Experimental results

- PtTe2 (P-3m1, a type-II Dirac semimetal, at about 20 K, by angle-resolved photoemission, on a single crystal): band topology (measured) touching